Os is metallic, so its band gap is 0 eV. OsSi₂ (E_g = 1.4 eV) is a semiconductor. For Ca₂FeOsO₆, the band gap is 1.2 eV. OsB₂ has no band gap: it is a metal. AlOs has no band gap: it is a metal. Be₅Os has no band gap: it is a metal. LaOs₄P₁₂ is a metallic conductor, and has no band gap. The accepted value for the band gap of CeOs₄P₁₂ is approximately 0.3 eV. OsW is metallic, so its band gap is 0 eV. For OsZr, the band gap is zero.